Experimental results

| compound | value [GPa], measured |
|---|---|
| Na(SnAs)2 (R-3m, powder): Pressure at which rhombohedral (R-3m) NaSn2As2 begins to transform to a monoclinic phase on compression (approximate onset; the two phases coexist above it) | 11.6 |
| Fe (Im-3m): Pressure at which bcc (alpha) iron starts to re-form from hcp (epsilon) iron on releasing hydrostatic pressure (the forward transition starts at 14.9 GPa) | 12 |
| Sr(FeAs)2 (I4/mmm, powder, 295 K): Zero-pressure bulk modulus of uncollapsed tetragonal SrFe2As2, from a Birch-Murnaghan fit to the fall of cell volume between 0 and 8.6 GPa at room temperature (V0 = 190.7 A^3, B' = 2.51) | 63.63 |
| Co (Fm-3m, 300 K): Bulk modulus of cobalt in the hcp structure at 300 K, against 182 GPa for fcc cobalt in the same compilation of experiments | 190 |
| Ag2Te (P21/c, powder, phase I (beta, monoclinic), 300 K): phase I to phase II | 2.4 |
| MoTe2 (P63/mmc, 2H hexagonal): semiconductor to metal transition (supplement says around 16 GPa) | 15 |
| YbCu2Si2 (I4/mmm): onset of ferromagnetic order under pressure | 8 |
| ZnTe (P3121, powder, cinnabar to Cmcm): cinnabar (ZnTe-II) to Cmcm (ZnTe-III), onset on compression | 12.1 |
| GeSb4Te7 (P-3m1, ambient trigonal phase to first high-pressure phase): ambient phase to SC I phase, onset of superconductivity and resistance jump on compression | 11 |
| Hf (P63/mmc, 2073 K): Bulk modulus of the high-temperature bcc (beta) phase of Hf at 2073 K (value for the bcc phase itself, not a difference from hcp) | 112.3 |
| Bi2Te3 (R-3m, powder, rhombohedral tetradymite, 300 K): upper stability limit of the ambient phase before structural transition | 6.3 |
| Ti (P63/mmc, powder, 295 K): Pressure at which hcp α-Ti begins to transform to hexagonal ω-Ti (P6/mmm) on compression at room temperature in a nearly hydrostatic argon medium; the transition is complete at 14.9 GPa and ω is retained on release | 10.5 |